Sr₃Sc₂Ag₂Se₂O₅ has a 2.4 eV forbidden gap. ZnSc₂Se₄'s forbidden gap is about 1.35 eV. Consider ScV0.2P0.8O4, which has a forbidden gap of about 4.18 eV. ScPdSb (Eg = 0.23 eV) is a narrow-gap material. The valence and conduction bands of Sr₂ScO₃CuSe are separated by approximately 2.95 eV. It takes around 0.3 eV to lift an electron across the forbidden gap of antimony telluride.